Measured properties

When RbBr (Fm-3m, 300 K) is measured, the thermal conductivity is 3.8 W/(m K).

When BAs (F-43m, 300 K) is measured, the thermal conductivity is 1200 W/(m K).

Researchers measured NdPO4 (P21/c, polycrystal, 298 K) and found that its thermal conductivity is 3.05 W/(m K).

When ZnCO3 (R-3c, polycrystal, 97% dense, 308 K) is measured, the thermal conductivity is 3.43 W/(m K).

Researchers measured YbCd2Sb2 (P-3m1, subtracted, 295 K) and found that its thermal conductivity is 1.99 W/(m K).

Researchers measured P (Cmce, along b, 300 K) and found that its thermal conductivity is 6.5 W/(m K).

When Ca3TaGa3Si2O14 (P321, along c, 300 K) is measured, the thermal conductivity is 2.4 W/(m K).

When Zn0.88Mg0.12Se (F-43m, 295 K) is measured, the thermal conductivity is 6.204 W/(m K).